Values from experiment

## SiNi (Pnma, polycrystal): Melting temperature of NiSi at a pressure of 11.9 ± 1.7 GPa, near the high-pressure end of the MnP-type liquidus, pressure read after heating (±103 K; the source takes 1275 K at ambient pressure)
Experimental results
value: 1565 K

## Ni(HO)2 (P-3m1, powder): Temperature of the zero-field-cooled susceptibility peak marking antiferromagnetic order (ferromagnetic layers stacked antiparallel) in bulk-like β-Ni(OH)2, the thick reference for nanoplates that peak at 24.5 K
Experimental results
value: 26.5 K